Another example is CuPS3, with an energy gap of 2.2 eV. Hf2Se3S is known to have an energy gap of 1.35 eV. Take the energy gap of NaSn0.5Fe0.5S2 to be approximately 1.5 eV. The conduction band of Y2O2S lies 4.7 eV above its valence band.